{"formula": "KBr (Fm-3m, polycrystal, 298 K): relative change of the thermal conductivity per GPa of pressure (positive for a rise), near ambient pressure, from measurements up to 1.7 GPa at about 298 K", "source": "measured", "value [%/GPa]": 58}
{"formula": "Cu3Au (Pm-3m, 298 K): Relative pressure slope d(ln kappa)/dP of the total (mainly electronic) thermal conductivity of ordered AuCu3 at about 298 K, up to 1.4 GPa; positive means that the conductivity rises under pressure", "source": "measured", "value [%/GPa]": 5.9}